Laboratory data

composition & method & value [muB per Mo atom] \\
\hline
Fe (Im-3m): Change in the total magnetic moment of bcc iron for each Fe atom replaced by Mo in the dilute limit (slope of the mean moment per atom against Mo atomic fraction; negative means the magnetisation falls) & experiment & -2.1 \\